Experimental results

RbCl (Fm-3m, as the absorption less the Stokes shift) was studied experimentally, and its Eu2+ emission energy equals 2.98 eV.